E_g(CdGeAs₂) = 0.53 eV.

The forbidden gap of Cd₂GeO₄ is around 3.15 eV.

What is the forbidden gap of Mn0.5Cd0.5S? It is 2.24 eV.

The forbidden gap of Cd0.97Be0.03Te is 1.61 eV.

The conduction band of CdTiO₃ lies 2.8 eV above its valence band.

RbCdCO₃F is an insulator with a forbidden gap of about 5.35 eV.